BaMn2Sb2
Band-gap energy: 0.41 eV

manganic oxide (Mn2O3)
Band-gap energy: 0.45 eV

Na8Mn2(Ge2Se6)2
Band-gap energy: 1.95 eV

manganese germanium nitride
Band-gap energy: 2.5 eV